The band gap of PrZnAsO (1.9 eV) is narrower than that of lutetium oxyorthosilicate (Lu2SiO5) (6.6 eV). Take the band gap of cuprous ferrite (CuFeO2) to be around 1.5 eV. How wide is the band gap in Y4Ti(SeO)4? It's 0.32 eV.